Values from experiment

Fe (Im-3m, film): Saturation magnetisation (the value itself, not a change) of nonequilibrium bcc Fe with 4.4 at.% Hf, in a fine-grained sputtered film annealed at 673 K for 1 h | measured | value 1.9 T
Co (P63/mmc, film, 295 K): Room-temperature saturation magnetization (mu0*Ms) per unit Co volume, induced Pd moment included, of a close-packed Co/Pd multilayer with 2 Å Co (1 plane) and 13.5 Å Pd (about 6 planes) per period; pure Co has 1.76 T | measured | value 2.66 T
Sc(Fe3Ge2)2 (R-3m, polycrystal, 295 K): Magnitude of the magnetic hyperfine field at the Fe nuclei in magnetically ordered ScFe6Ge4 at ambient temperature (a single Mössbauer resonance, so all Fe sites alike) | measured | value 19.1 T
Ni (Fm-3m, film, 10 nm, 295 K): Room-temperature saturation magnetisation mu0*Ms of pure fcc Ni (x = 0) in a series of 10 nm Ni1-xCox films; it rises almost linearly with Co fraction x, to 1.77 T at x = 1 | measured | value 0.51 T
CrCl3 (P3212, film, 8 layers): In-plane field (approximate, low temperature) that turns an eight-layer CrCl3 sheet from antiferromagnetic to fully aligned; this spin-flip field rises with the number of layers | measured | value 1.9 T
LaCoGe (P4/nmm, powder, 5 K): Average size (Gaussian standard deviation, approximate) of the distributed static internal field at the Co nuclei of LaCoGe at 5 K, which appears on cooling from the paramagnetic state into the spin-density-wave antiferromagnetic state below about 18 K | measured | value 0.23 T
Ni (Fm-3m, 295 K): Magnitude of the magnetic hyperfine field at the 61Ni nucleus in ferromagnetic Ni at 100 GPa and room temperature (it rises on compression, from 6.90 T at ambient pressure) | measured | value 8.85 T
CrCl3 (P3212, film, 2 layers): In-plane field (approximate, low temperature) that turns a two-layer CrCl3 sheet from antiferromagnetic to fully aligned; this spin-flip field rises with the number of layers | measured | value 1.1 T